Values from experiment

formula	hyperfine field (measured) [T]
Pd2MnSn (Fm-3m, at 10 K, by Mössbauer spectroscopy, for Sn)	3.8
Fe3Si (Fm-3m, the largest, at Fe with eight Fe neighbours, at 5.2 K, by Mössbauer spectroscopy, on a single crystal, for Fe)	33.6
EuZn2P2 (P-3m1, at 4.2 K, by Mössbauer spectroscopy, for Eu)	29.99
Fe2O3 (R-3c, at 20 K, by Mössbauer spectroscopy, for Fe)	54
NaFeO2 (R-3m, at 4.2 K, by Mössbauer spectroscopy, for Fe)	45.5
Ni2MnSn (Fm-3m, at 10 K, by Mössbauer spectroscopy, for Sn)	9.5
FeAgO2 (R-3m, varying from 47.6 to 49.9 T along the cycloid, at 4.6 K, by Mössbauer spectroscopy, on a powder, for Fe)	48.5
Gd2Ti2O7 (Fd-3m, at about 0.03 K, by Mössbauer spectroscopy, for Gd)	28.3
MnSbPd2 (Fm-3m, at 18 K, by Mössbauer spectroscopy, for Sb)	70.6
EuNiGe3 (I4mm, at 4.2 K, by Mössbauer spectroscopy, for Eu)	30.6
GdIr2 (Fd-3m, by Mössbauer spectroscopy, for Ir)	19
EuGe3Pt (I4mm, at 1.5 K, by Eu Mössbauer spectroscopy, on a powder, for Eu)	29